B₂S₃'s band gap is 3.7 eV. HfS1.36Se0.64 is a semiconductor whose band gap is 1.66 eV.